Measured properties

composition & method & unit cell \\
\hline
Sm2CuO4 (I4/mmm, powder, 298 K) & experiment & a = 3.91 Å, c = 11.97 Å \\
Li6MgBr8 (Fm-3m) & experiment & a = 10.98 Å \\
Ba2V2FeHO9 (P21/m, 293 K) & experiment & 13.6 Å³ per atom \\
CaFe1.06Co0.94Ge2 (I4/mmm) & experiment & a = 4.01 Å, c = 10.46 Å \\